Table 5. Bandgap of some solids
Material	$E_g$ (eV)
Lu3Al5O12	7.0
ScAlAu2	0
UAlRh	0
Os4Al13	0
Al2O3 (sapphire)	9.0
Au5Al2	0